Cu2ZnSnS1.84Se2.16 is a semiconductor with a band gap of about 1.27 eV.

K2ZnSe2 has a band gap of 3.4 eV.

Zinc iodide is known to have a band gap of around 4.75 eV.

The band gap in zinc nitride fluoride (Zn2NF) amounts to about 2.8 eV.

With a band gap of around 3.16 eV, Li0.2Zn0.8Ge1.2Ga0.8N3 is a wide-gap material.

The accepted value for the band gap of ZnLu2S4 is approximately 3.7 eV.